{"formula": "RbCoCl3 (P63/mmc, powder, 1.5 K)", "source": "experimental", "unit cell": "a = 6.93 Å, c = 5.95 Å"}
{"formula": "N2H18NbSi2C6PCl6 (P21, 150 K)", "source": "experimental", "unit cell": "13.7 Å³ per atom"}
{"formula": "Mg0.96Fe2.04O4 (Fd-3m)", "source": "experimental", "unit cell": "a = 8.38 Å"}
{"formula": "C2H3 (P-1, 123 K)", "source": "experimental", "unit cell": "8.1 Å³ per atom"}
{"formula": "Hg5Au6 (P63/mcm)", "source": "experimental", "unit cell": "a = 6.99 Å, c = 10.15 Å, 19.5 Å³ per atom"}
{"formula": "LaSO (Pbcm)", "source": "experimental", "unit cell": "a = 5.93 Å, b = 5.93 Å, c = 13.22 Å, 19.4 Å³ per atom"}
{"formula": "Sm0.104Zr1.896Sb (I4/mmm)", "source": "experimental", "unit cell": "a = 4.13 Å, c = 15.84 Å"}
{"formula": "Al2SnB2O6F2 (I41/amd, 296 K)", "source": "experimental", "unit cell": "a = 11.83 Å, c = 10.24 Å, 13.8 Å³ per atom"}
{"formula": "RbMnF3 (Pm-3m)", "source": "experimental", "unit cell": "a = 4.25 Å"}
{"formula": "Ag3AsO4 (P-43n)", "source": "experimental", "unit cell": "a = 6.12 Å, 14.3 Å³ per atom"}
{"formula": "Te2Ru (Pnnm)", "source": "experimental", "unit cell": "a = 5.29 Å, b = 6.4 Å, c = 4.01 Å, 22.7 Å³ per atom"}
{"formula": "Er6Zn23Ge (Fm-3m, 295 K)", "source": "experimental", "unit cell": "a = 12.77 Å"}
{"formula": "As3Pb5ClO12 (P21/c)", "source": "experimental", "unit cell": "16.0 Å³ per atom"}
{"formula": "Ba2MgMoO6 (Fm-3m)", "source": "experimental", "unit cell": "a = 8.08 Å"}
{"formula": "CeRh2Sn2 (P4/nmm, polycrystal)", "source": "experimental", "unit cell": "c = 10.56 Å"}
{"formula": "Cs2SiAs2 (Ibam)", "source": "experimental", "unit cell": "a = 7.57 Å, b = 14.43 Å, c = 6.42 Å"}